Hg3NbF6 is a metal (Eg = 0 eV). The valence and conduction bands of KHgSbSe3 are separated by 1.85 eV. For Hg2Nb2O7, Eg = 1.8 eV. The accepted value for the energy gap of Hg3Te2Cl2 is 2.63 eV.